BaPd(IO3)4 and C4H4N6O5 have energy gaps of 1.97 and 2.45 eV, respectively.